Table 5. Band gap of some solids
Material	Eg (eV)
potassium tetratitanate (K2Ti4O9)	3.54
YBa2Cu3O6	1.7